Bandgap
- cesium telluride: 3.3 eV
- Cs4MnSb2Cl12: 2.98 eV
- cesium iodide (CsI): 6.2 eV
- Cs2HgGe3S8: 3.27 eV
- CsSnCl0.3Br2.7: 1.87 eV
- CsLi0.2W1.8O6: 3.5 eV